| formula | highest zone-centre phonon [cm⁻¹], measured |
|---|---|
| Fe2SiO4 (Pnma, 293 K) | 947 |
| ZnFe5O8 (Fd-3m) | 680 |